Laboratory data

Task: give the experimental result for Zr2Ir (I4/mcm, polycrystal).
Answer: unit cell a = 6.51 Å

Task: give the experimental result for H6C6SN2 (P21/c, 293 K).
Answer: unit cell 11.11 Å³ per atom

Task: give the experimental result for Ti0.88Nb0.12 (Cmcm).
Answer: unit cell a = 3.047 Å, b = 4.999 Å, c = 4.679 Å

Task: give the experimental result for Ni2MnGa (Pnnm, powder, orthorhombic 7M modulated martensite, 140 K).
Answer: unit cell a = 4.204 Å, b = 29.261 Å, c = 5.567 Å

Task: give the experimental result for C5H3N4 (P21/c, 150 K).
Answer: unit cell 10.29 Å³ per atom

Q: What unit cell has been measured for Lu5Si3 (P63/mcm)?
A: a = 8.2 Å, c = 6.142 Å, 22.35 Å³ per atom.

Q: What unit cell has been measured for HfSnPd (F-43m)?
A: a = 6.299 Å, 20.83 Å³ per atom.

Task: give the experimental result for Nd2Be2SiO7 (P-421m).
Answer: unit cell a = 7.47 Å, c = 4.864 Å, 11.31 Å³ per atom

Q: What unit cell has been measured for K3FeC6N6 (Pbcn)?
A: a = 10.399 Å, b = 8.381 Å, c = 13.422 Å, 18.28 Å³ per atom.

Q: What unit cell has been measured for TeH10C4S2Cl4 (P21, 120 K)?
A: 14.54 Å³ per atom.

Q: What unit cell has been measured for BaB2O4 (R3c, 298 K)?
A: a = 12.527 Å, c = 12.718 Å, 13.72 Å³ per atom.

Q: What unit cell has been measured for NdRuAsO (P4/nmm)?
A: a = 4.079 Å.

Task: give the experimental result for BiOF (P4/nmm).
Answer: unit cell a = 3.748 Å, c = 6.224 Å, 14.57 Å³ per atom

Q: What unit cell has been measured for Ti3Au (Pm-3m)?
A: a = 4.147 Å, 17.83 Å³ per atom.

Q: What unit cell has been measured for SmFe10V2 (I4/mmm)?
A: a = 8.528 Å, c = 4.77 Å.

Task: give the experimental result for La0.9Ca0.1InO3 (Pnma, 98% dense).
Answer: unit cell a = 5.93 Å, b = 8.22 Å, c = 5.72 Å

Q: What unit cell has been measured for HoVO3 (Pnma)?
A: b = 7.589 Å.

Task: give the experimental result for TiNi1.019Sn (F-43m, doped, half-Heusler, 300 K).
Answer: unit cell a = 5.93 Å

Task: give the experimental result for GeO2 (P42/mnm, powder, 298 K).
Answer: unit cell a = 4.396 Å

Task: give the experimental result for Cd2H9C6N12Cl (Pnma, 293 K).
Answer: unit cell a = 16.562 Å, b = 10.103 Å, c = 7.904 Å, 11.02 Å³ per atom

Q: What unit cell has been measured for TbMn2Ge2 (I4/mmm, polycrystal, 300 K)?
A: a = 4.008 Å, c = 10.868 Å.

Q: What unit cell has been measured for BiBrO (P4/nmm, nanostructure)?
A: a = 3.918 Å, c = 8.09 Å.

Task: give the experimental result for C3H9B3Cl9N3Si3 (R3c).
Answer: unit cell a = 17.125 Å, c = 12.303 Å

Q: What unit cell has been measured for HoInRh (P-62m)?
A: a = 7.472 Å, c = 3.857 Å, 20.72 Å³ per atom.

Q: What unit cell has been measured for Ta0.25Hf0.75C (Fm-3m)?
A: a = 4.59 Å.

Task: give the experimental result for Bi2AuO5 (P4/ncc).
Answer: unit cell a = 8.67 Å, c = 6.03 Å, 14.17 Å³ per atom

Task: give the experimental result for PrPS4 (I41/acd).
Answer: unit cell a = 10.914 Å, c = 19.361 Å, 24.02 Å³ per atom

Task: give the experimental result for FeSi2 (Cmce).
Answer: unit cell a = 9.879 Å, b = 7.799 Å, c = 7.839 Å

Task: give the experimental result for YSb (Fm-3m, powder, rock salt).
Answer: unit cell a = 6.163 Å

Task: give the experimental result for AgIO4 (I41/a).
Answer: unit cell a = 5.379 Å, c = 12.037 Å, 14.51 Å³ per atom

Task: give the experimental result for VZn2N3 (P63mc).
Answer: unit cell a = 3.243 Å, c = 5.191 Å

Task: give the experimental result for SmCeI4 (C2/c).
Answer: unit cell c = 7.363 Å